Bi1.5Sb0.5Te1.7Se1.3
Band gap: 0.24 eV

SrCdGeSe4
Band gap: 1.9 eV